Another example is Li0.5Zn0.5Ge1.5Ga0.5N3, with a band gap of approximately 3.27 eV.

What is the band gap of Ca5As2(NH)2? It is 2.01 eV.

CaTaO2N is a semiconductor whose band gap is about 2.4 eV.

BeGeN2 is a wide-gap material with a band gap of around 4.9 eV.